The gap is 1.93 eV for thallium gallium diselenide, 1.45 eV for Cu2CdGeS0.8Se3.2, 0 eV for SnMo6Se8, 0.6 eV for gold monoselenide (AuSe), 2.0 eV for Tl2Ge2Se5, 0.22 eV for Cu2CeSe3, 2.96 eV for Sr3Ge2O4Se3, 1.9 eV for NaYbSe2, 1.42 eV for GeS0.63Se0.37 and 1.35 eV for HfS0.51Se1.49.